CsCdTmTe3
Band gap: 2.01 eV

TmSbPd
Band gap: 0.09 eV

Tm(IO3)3
Band gap: 4.1 eV

UAu2Si2
Band gap: 0 eV

UGa3
Band gap: 0 eV

UIrGe
Band gap: 0 eV